Bi₂GaNbO₇
Band gap: 2.75 eV

C₂₄H₅₆BiI₉N₄
Band gap: 1.58 eV